The forbidden gap is 0 eV for CePd2Al and 0 eV for LiPd2Ge.